The gap of manganese is 0 eV, as it is metallic. Bismuth manganite is characterized by a gap of 0.9 eV.